Band gap
- Ga1.2In0.8O3: 3.82 eV
- La₂TeO₆: 4.3 eV
- NaRhO₂: 1.8 eV
- Ti0.9688V0.0312O2: 3.22 eV